Consider BaHf0.54Zr0.46S3, which has a gap of about 1.94 eV.

The valence and conduction bands of Ba5(BO3)3F are separated by 5.3 eV.